{"formula": "Fe2O3 (Fd-3m, powder, 298.15 K)", "source": "lab-measured", "formation enthalpy [kJ/mol]": -808.1}